La3LuSe6 and Ba3LaNb3O12 have band gaps of 1.26 and 4.07 eV, respectively. Ir3La7 is a metal (E_g = 0 eV). The band gap in La2SnSe5 amounts to about 1.65 eV. LaRhO3 has a band gap of about 1.6 eV. What is the band gap of La4Re6O19? It has none, as it is a metal.